Values from experiment

Experiment gives C9H7N3OS (P-1, 298 K) a unit cell of 10.97 Å³ per atom.